The conduction band of Tl₄GeSe₄ lies 1.6 eV above its valence band. The energy gap in Tl₂SiSe₃ amounts to about 2.1 eV. What is the energy gap of TlFeSe₂? It is about 0.68 eV. E_g(TlCl) = 3.2 eV. How wide is the energy gap in Tl₄SnSe₄? It's 1.5 eV. What is the energy gap of Tl₃SbS₃? It is about 1.8 eV. Tl₃Bi₃(PS₄)₄ is a semiconductor with an energy gap of around 1.88 eV. Take the energy gap of Tl₆SeI₄ to be 1.86 eV. InTl is a metallic conductor, and has no energy gap. The valence and conduction bands of Tl₂Mn₂O₇ are separated by 1.6 eV.